LaOBiS₂
Band gap: 1.0 eV

mercury indium sulfide (HgIn₂S₄)
Band gap: 2.0 eV

elemental sulfur (S)
Band gap: 2.6 eV

lanthanum fluoride sulfide
Band gap: 2.8 eV

In₄S₅
Band gap: 0.9 eV

cobalt sulfoantimonide
Band gap: 0.69 eV